CuRhO2 is a semiconductor whose band gap is around 1.9 eV. For lanthanum rhodate (LaRhO3), the band gap is 1.6 eV. How wide is the band gap in RhAsS? It's 1.2 eV. It takes about 1.2 eV to lift an electron across the band gap of rhodium triiodide (RhI3). The band gap of CeRhSi3 is 0 eV, as it is metallic. What is the band gap of GdRh3C? It has none, as it is a metal.